LaRu₂ has a forbidden gap of 0 eV. It is a metal.

E_g(YRuO₃) = 0.07 eV.

RuS1.95 has a 1.36 eV forbidden gap.

The forbidden gap in Ru₂Si₃ (orthorhombic) amounts to approximately 1.08 eV.